Consider PrLuSe3, which has a forbidden gap of about 1.56 eV.

For LuNi2B2C, the forbidden gap is zero.